Reported measurements

CsMgH3 (R-3m, powder) by measurement -> unit cell a = 6.252 Å, c = 22.382 Å
Ag (Fm-3m, polycrystal) by measurement -> unit cell a = 4.092 Å
BaBiTe2.9Se0.1 (P212121, orthorhombic BaBiSe3 type) by measurement -> unit cell a = 4.606 Å, b = 17.017 Å, c = 18.25 Å
Mo (Im-3m) by measurement -> unit cell a = 3.147 Å, 15.58 Å³ per atom
Co3Sn2S2 (R-3m, shandite) by measurement -> unit cell a = 5.375 Å
PPb2IO7 (P21/c, 293 K) by measurement -> unit cell 15.01 Å³ per atom
Ni3Te2MoO10 (P212121, 293 K) by measurement -> unit cell a = 4.947 Å, b = 10.178 Å, c = 17.558 Å, 13.81 Å³ per atom
Cu2GeSe3 (Imm2, polycrystal) by measurement -> unit cell c = 5.492 Å
H6C3O (P21/c, 100 K) by measurement -> unit cell 8.91 Å³ per atom
Mg2Al2Se5 (P-3m1) by measurement -> unit cell c = 16 Å
Co2SiO4 (Imma) by measurement -> unit cell a = 5.753 Å, b = 11.524 Å, c = 8.34 Å, 9.87 Å³ per atom
LiPd2Pb (Fm-3m) by measurement -> unit cell a = 6.384 Å
Ag2S (P21/c) by measurement -> unit cell 18.93 Å³ per atom
UCrC2 (Pnma) by measurement -> unit cell a = 5.42 Å, b = 3.22 Å, c = 10.61 Å
Hg19As10Br18 (P-1) by measurement -> unit cell 27.90 Å³ per atom
MnPd5P (P4/mmm, tetragonal anti-CeCoIn5 type, 300 K) by measurement -> unit cell a = 3.899 Å, c = 6.867 Å